formula	value (measured) [at.%]
SnPd3 (Pm-3m, polycrystal): Solubility limit of Cu in Pd3Sn at 500 °C, in % of all atoms: the Cu content of the Pd3Sn phase (Pd74.3Cu1.8Sn23.9) in equilibrium with the ternary Pd-Cu-Sn phases τ1 and τ2 (Pd2CuSn type). Whether Cu sits on Sn or Pd sites was not determined	1.8
TiAl2 (I41/amd, polycrystal): Solubility limit of Ge in TiAl2 at 1000 °C on the Ti-rich side, in equilibrium with TiAl and Ti5Ge3, as Ge's share of all atoms	0.54
Nb3Sn (Pm-3n, polycrystal): Approximate highest Si content dissolved in A15 Nb3Sn after annealing at 900 C, as a share of all atoms (Si replaces Sn, Si/Sn about 1); little changed from the as-cast content, and bulk equilibrium was not fully reached	13
Nb3Sn (Pm-3n, polycrystal): Solubility of Si in A15 Nb3Sn in equilibrium with alpha-Nb5Si3 at 1200 C, as a share of all atoms (Si replaces Sn; the phase holds 77.1 at.% Nb and 16.8 at.% Sn)	6.1